Reported measurements

formula	hole mass (experimental) [m_e]
YbEu(MgBi)4 (P-3m1, 300 K)	0.68
MoSe2 (P63/mmc, monolayer, 80 K)	0.6
LuNiSb (F-43m, 300 K)	1.2
C (Fd-3m, diamond, heavy holes)	0.54
Tl3SbS3 (R3m, light holes, 10 K)	0.196
CuInSe2 (I-42d, chalcopyrite)	0.73
InP (F-43m, light holes)	0.12
C (Fd-3m, diamond, light holes)	0.288